Experimental results

[measured] Nb3Al (Pm-3n): Drop in the superconducting transition temperature of Nb3Al for each 1% of Zr substituted for Nb on the A15 chain sites (positive means Tc falls): value = 0.6 K per 1% Zr